The band gap of WB is 0 eV, as it is metallic. For LiAlB14, the band gap is 1.82 eV. For ZrB12, the band gap is zero. CuB2O4 is characterized by a band gap of 4.0 eV.